Table 3. Forbidden gap of some solids
Material	$E_g$ (eV)
ErMn₆Sn₆	0
ErV₂BiO₈	2.63
erbium chromite	3.28
erbium(III) sulfide	2.58
CsZnErSe₃	2.63
Er₃GaS₆	3.08
MgEr₂S₄	2.38
elemental erbium	0
cesium europium trichloride (CsEuCl₃)	2.91
Eu(CdP)₂	1.23